Measured properties

- Ca(FeAs)2 (I4/mmm): Interlayer As-As distance at the x = 1 end of Ca(Fe1-xNix)2As2 (all Fe replaced by Ni), shortened continuously from 313 pm in CaFe2As2: value (experimental) 260 pm
- Bi2Pt (Pa-3): Lattice constant c (layer stacking axis) of trigonal P31m gamma-PtBi2, the high-temperature polymorph of cubic Pa-3 PtBi2: value (experimental) 616.65 pm
- RuN2 (Pnnm): Lattice constant a (Pnnm) at a pressure of 28 GPa, down from 407.3 pm at ambient pressure: value (experimental) 400.3 pm